The band-gap energy is 1.47 eV for CsNiI3, 0 eV for UAl3Ni2, 4.7 eV for nickel dichloride (NiCl2), 0 eV for CeNiGe2, 0 eV for nickel (Ni) and 0.27 eV for U3Ni3Sb4.